Measured properties

Experiment gives InI3O9 (R-3, 293 K) a unit cell of a = 9.75 Å, c = 14.17 Å, 15.0 Å³ per atom.
Experiments find that C32H40N2S2 (P-1, 100 K) has a unit cell of a = 5.91 Å.
Experiments find that Zn0.714Ga0.195S (F-43m) has a unit cell of a = 5.37 Å.
Experiments find that C4S3N5 (P-1, 293 K) has a unit cell of 13.9 Å³ per atom.
Experiment gives CrHg5O6 (C2/c, powder) a unit cell of a = 11.25 Å, b = 11.63 Å, c = 6.59 Å.
Experiment gives KLaTi2O6 (Pm-3m) a unit cell of a = 3.91 Å.
Experiments find that AgHgSI (Pmma) has a unit cell of a = 10.16 Å, b = 4.65 Å, c = 9.85 Å.
Experiments find that C12H24Cl2N6S3Zn (R3, 293 K) has a unit cell of a = 11.05 Å, c = 16.04 Å, 11.8 Å³ per atom.
Experiment gives C17H17AgN2O3S (P21/c, 173 K) a unit cell of a = 9.81 Å, b = 15.42 Å, c = 11.6 Å.
Experiment gives Zn3P2O8 (C2/c) a unit cell of 12.8 Å³ per atom.
Experiment gives Ba3Ho2P4S16 (Pbcn, 293 K) a unit cell of a = 19.09 Å, b = 10.25 Å, c = 12.56 Å, 24.6 Å³ per atom.
Experiments find that Mg5Hg3 (P63/mcm) has a unit cell of a = 8.26 Å, c = 5.93 Å, 21.9 Å³ per atom.